| Material | $E_g$ (eV) |
|---|---|
| GdFeO3 | 2.21 |
| GdRh3B | 0 |
| Gd2Sn2O7 | 4.9 |
| GdNbO4 | 4.93 |
| Gd2S3 | 2.55 |
| Ba2GdInSe5 | 2.24 |